| composition | highest zone-centre phonon [cm⁻¹], measured |
|---|---|
| Cs2WO1.08Cl4.92 (Fm-3m, 295 K) | 960 |
| BiMnO3 (C2/c, at 300 K, by Raman spectroscopy, on a single crystal) | 637 |